Laboratory data

composition & method & value [Ag fraction x] \\
\hline
InCuS2 (I-42d): Ag fraction x in Cu1-xAgxInS2 above which the linear thermal expansion along c is negative (the c axis shrinks on heating for 0.55 < x < 1); X-ray study over 80-650 K & experiment & 0.55 \\